Take the band gap of SrFBiS2 to be about 1.07 eV.

CaCe2S4 is a semiconductor whose band gap is about 2.15 eV.

Lu2SO2 is known to have a band gap of about 4.48 eV.

Chromium sulfide bromide is known to have a band gap of approximately 1.5 eV.